Reported measurements

| formula | unit cell, experimental |
|---|---|
| Cr1.18Ru0.82Cl6 (C2/m, 295 K) | a = 5.97 Å, b = 10.33 Å, c = 6.1 Å |
| ErAu3Al7 (R-3c, 295 K) | a = 8.01 Å |
| CaPdF6 (R-3) | c = 14.59 Å |
| Fe (Im-3m, 298 K) | a = 2.87 Å, 11.8 Å³ per atom |